The conduction band of CeCd3P3 lies 0.75 eV above its valence band. The forbidden gap in ZnPS3 amounts to 3.4 eV.